| Material | Gap (eV) |
|---|---|
| YbCdSn | 0 |
| Tl4SnSe4 | 1.5 |
| Tl2Sn(AsSe3)2 | 1.08 |
| KBa2SnS4Cl | 2.3 |
| InCuSnS4 | 1.52 |
| NbSn2 | 0 |
| CsSnBr2Cl | 2.1 |
| CsSnCl3 | 2.8 |
| Cu2MnSnS4 | 1.59 |
| Ag2HgSnS4 | 1.38 |